What is the forbidden gap of TaGe0.5Si1.5? It has none, as it is a metal. The forbidden gap of CeCrGe3 is 0 eV, as it is metallic. What is the forbidden gap of GeLaPt? It has none, as it is a metal. AgAlGeSe4 (E_g = 2.02 eV) is a semiconductor.